Table 3. Forbidden gap of some solids
Material	E_g (eV)
NiTa₂	0
Ta₃PbS₆	0
Sr₅Ta₄O₁₅	4.75
K₇TaAs₄	1.8
TaCuS₃	1.24
CoTa₂O₆	3.22